Measured properties

AgCl (Fm-3m): Wavelength of the below-gap luminescence peak that appears in cooled AgCl on trace doping with Ag2Se (the purest crystals emit at 485 nm). S and Te give the same peak, so the authors assign it to Ag interstitials or Cl vacancies brought in by the dopant, not to a level of Se itself by measurement -> value 520 nm
SrHfO3 (Pnma, powder): Peak wavelength of the sub-gap emission band that appears when SrHfO3 is made Sr-deficient and is absent in stoichiometric SrHfO3; the centre is thought to involve the Sr vacancy, but its nature is not established by measurement -> value 334 nm